NiCl2C8H8N4 (I4122, powder, tetragonal diamond-like coordination network, 120 K) | measured | unit cell a = 7.358 Å, c = 19.496 Å
Sr2La2Ni(WO6)2 (R-3, powder, 295 K) | measured | unit cell a = 5.597 Å, c = 26.584 Å
GaAsO4 (P3121, 173 K) | measured | unit cell a = 4.986 Å, c = 11.375 Å, 13.61 Å³ per atom
Cs2AgRhCl6 (R-3m, 12-layer polytype, powder, 295 K) | measured | unit cell c = 36.334 Å
SrCo2Si2 (I4/mmm, powder) | measured | unit cell c = 10.395 Å
MgTi2O5 (Cmcm) | measured | unit cell a = 3.745 Å, b = 9.728 Å, c = 9.99 Å, 11.37 Å³ per atom
CrCl3 (C2/m, powder, monoclinic, 293 K) | measured | unit cell a = 5.96 Å, b = 10.319 Å, c = 6.116 Å
NaCrGe2O6 (C2/c, 295 K) | measured | unit cell 11.41 Å³ per atom
U2BiN2 (I4/mmm) | measured | unit cell c = 12.548 Å
Mn2V2O7 (C2/m, beta, monoclinic) | measured | unit cell a = 6.713 Å, b = 8.725 Å, c = 4.969 Å
PrMnO3 (Pnma, 295 K) | measured | unit cell c = 5.448 Å
Al2Si4O11 (P-1) | measured | unit cell 13.06 Å³ per atom
CsHgF3 (Pm-3m) | measured | unit cell a = 4.57 Å
Ca3SiCl2O4 (P21/c) | measured | unit cell 17.48 Å³ per atom
LaVO4 (P21/c, powder, monoclinic monazite, P21/n setting, 300 K) | measured | unit cell b = 7.276 Å, c = 6.724 Å
Er4Si2S3O7 (I41/amd) | measured | unit cell a = 11.617 Å, c = 13.486 Å, 14.22 Å³ per atom
EuDy2O4 (Pnma, powder) | measured | unit cell b = 3.432 Å
K2LiAlF6 (P-3m1) | measured | unit cell a = 5.614 Å, c = 13.754 Å, 12.52 Å³ per atom
RbGeCl3 (P21/m) | measured | unit cell 30.86 Å³ per atom
K4MnAs2S8 (P2/c, 293 K) | measured | unit cell 26.67 Å³ per atom
AlI3Cl6 (C2/c) | measured | unit cell 32.59 Å³ per atom
CoH7C4N3O7 (P21/c, 298 K) | measured | unit cell 9.65 Å³ per atom
C10H9NO2 (P-1, 296 K) | measured | unit cell 9.60 Å³ per atom
Mo2H7C6NO9 (P21/c, 293 K) | measured | unit cell 11.23 Å³ per atom